Consider Hg0.8Cd0.2Te, which has a band gap of about 0.17 eV.

Sc6NiTe2 is metallic, so its band gap is 0 eV.

For digallium tritelluride, the band gap is 1.1 eV.

Tellurium possesses a band gap of 0.33 eV.

Cd4HgTe5 exhibits a band gap of 1.05 eV.

The band gap of gallium monotelluride (GaTe) is around 1.66 eV.